Band gap
- Cu2BaSnSe3S: 1.55 eV
- YCuTe2: 0.6 eV
- ScCuCa0.03O2: 3.9 eV
- Cu2Ga4Te7: 1.04 eV
- Cu2I2Se6: 1.95 eV
- Li3CuO3: 0.88 eV